Forbidden gap
- GaSe: 2.05 eV
- CeAl2Ga2: 0 eV
- CuGa0.25In0.75Se2: 1.13 eV
- GaP0.8As0.2: 2.2 eV
- CdGa2S4: 3.44 eV
- UCoGa: 0 eV
- Cu0.635Ga0.62Ge0.375S2: 2.29 eV
- CuGa0.3Al0.7O2: 2.1 eV
- PbGa2GeS6: 2.37 eV
- Er3GaS6: 3.08 eV